Reported measurements

compound, source, value [Gd fraction x on the Y site]
"YInO3 (P63cm): Gd fraction x in hexagonal Y1-xGdxInO3 (x from 0 to 1) from which, with rising Gd content, Raman spectra show a subtle structural change; the solid solution stays single-phase hexagonal at all x", experimental, 0.7